What is the bandgap of K2PdC2? It is 2.55 eV. For LiC12, the bandgap is zero. Tantalum hemicarbide (Ta2C) is a metal, with no bandgap. What is the bandgap of UB2C? It has none, as it is a metal. Yttrium hypocarbide is metallic, so its bandgap is 0 eV. The accepted value for the bandgap of C4H4N6O5 is approximately 2.45 eV.